The band-gap energy is 3.62 eV for RbPb2Cl2Br3, 1.88 eV for Cs2PtBr6, 2.33 eV for Pb3.0SBr2.6I1.5 and 4.03 eV for Cs2SnCl4.86Br1.14.